Nd4InSbS9 is known to have a band gap of 2.12 eV.

The valence and conduction bands of TlInS2 are separated by around 2.2 eV.

InRh2U2 has a band gap of 0 eV. It is a metal.

InSb2S4Cl's band gap is about 1.8 eV.